Values from experiment

| formula | unit cell, lab-measured |
|---|---|
| RuNiSb6 (Im-3) | a = 9.18 Å |
| Co0.4Fe0.6Ge (P213, film) | a = 4.67 Å |
| Be2BHO4 (Pbca) | a = 4.44 Å, b = 9.65 Å, c = 12.35 Å, 8.3 Å³ per atom |
| TlCu6S4 (I4/mmm, powder, 300 K) | a = 3.94 Å |
| ZnAl2Se4 (I-4, powder) | a = 5.56 Å, c = 10.89 Å |
| Pr3BWO9 (P63, powder, hexagonal breathing kagome) | a = 8.72 Å, c = 5.5 Å |
| Gd4Ti(SeO)4 (C2/m, powder, 295 K) | b = 3.76 Å |
| Sr2CuTe0.3W0.7O6 (I4/m) | a = 5.43 Å, c = 8.43 Å |
| Sr2Fe2O5 (Ima2) | a = 15.6 Å, b = 5.66 Å, c = 5.53 Å, 13.6 Å³ per atom |
| LiPr2IrO6 (P21/c) | 12.1 Å³ per atom |
| CsLiB12H12 (Pna21, 300 K) | a = 12.4 Å, b = 12.1 Å, c = 7.24 Å, 10.4 Å³ per atom |
| C20H14Cl6Hg3N4 (P-1, 293 K) | 13.8 Å³ per atom |
| GaSeBr7 (Pc, 208 K) | c = 14.32 Å |
| Co0.7Zn0.3Fe2O4 (Fd-3m) | a = 8.41 Å |
| Yb3GeO (Pnma) | a = 6.71 Å, b = 9.51 Å, c = 6.72 Å, 21.4 Å³ per atom |
| Mg1.4Ni0.6SiO4 (Pnma, 295 K) | a = 10.2 Å |